The gap is 2.46 eV for Mn3As2H26S8N10 and 3.1 eV for Ba1.812H2.618Br.